Rb0.25WO3 is metallic, so its band gap is 0 eV. Y4S3(Si2O7) has a 3.6 eV band gap. What is the band gap of Pb2.2Sn0.8O4? It is approximately 2.5 eV. Sr2GaNbO6 is a wide-gap material with a band gap of 3.8 eV. Ga(IO3)3 ($E_g$ = 3.94 eV) is a wide-gap material. YbMnO3 possesses a band gap of 1.35 eV. AgScO2 is characterized by a band gap of 3.8 eV. SnPbO3 is a semiconductor with a band gap of 2.8 eV. The band gap in Ba3Sc1.5In0.5O5Cu2S2 amounts to 2.8 eV. V2PO5 exhibits a band gap of 0.48 eV.